For B2S3, the band gap is around 3.7 eV.

Tl4Sn5S12 has a 1.51 eV band gap.

With a band gap of approximately 1.3 eV, CuIn5S8 is a semiconductor.

Er2S3 is a semiconductor whose band gap is around 2.58 eV.

KHfCuS3 is characterized by a band gap of 1.7 eV.

The accepted value for the band gap of TiS3 is around 1.07 eV.